The band gap of In3As2P is 0.7 eV.

The band gap of La5As2S9Cl3 is 2.87 eV.

Mg3As2 is a semiconductor with a band gap of around 2.6 eV.

Na2Cr3As3 is a metallic conductor, and has no band gap.